| Crystal | $E_g$ (eV) |
|---|---|
| Pb2.2Sn0.8O4 | 2.5 |
| Nd2Sn2O7 | 3.5 |
| Cu2CdSnS4 | 1.38 |
| Ga2GeSnSe6 | 1.98 |
| Tl2SnTe5 | 0.25 |
| NbNi2Sn | 0 |